Consider Pb0.8Sn0.2Te, which has a band gap of approximately 0.2 eV.

CsCuTeS3 is a semiconductor. Its band gap is 2.15 eV.

TiTe2 has no band gap: it is a metal.

For Sr2Ni0.4Zn0.6TeO6, $E_g$ = 3.86 eV.

For Sr2ZnTeO6, the band gap is 4.14 eV.

Ag2Te exhibits a band gap of approximately 0.06 eV.

Take the band gap of KAgTeS3 to be approximately 2.4 eV.

CdTe is a semiconductor whose band gap is about 1.48 eV.

CuSeTe is a metal ($E_g$ = 0 eV).

Tl2GeTe5 is known to have a band gap of 0.17 eV.